TmCrO3
Forbidden gap: 3.29 eV

MgNb2O6
Forbidden gap: 4.2 eV

FeNbO4
Forbidden gap: 2.05 eV

BeAl2O4
Forbidden gap: 9.0 eV

ZnCd3O4
Forbidden gap: 2.8 eV

Y2Ir2O7
Forbidden gap: 0.4 eV